How wide is the energy gap in Tl3PS4? It's about 2.2 eV. AgTlS2's energy gap is 1.1 eV. PdTl2 has an energy gap of 0 eV. It is a metal. Another example is Tl2Hg3Se4, with an energy gap of 1.57 eV. The conduction band of TlInS2 lies around 2.2 eV above its valence band. For Tl4GeS4, the energy gap is 2.1 eV.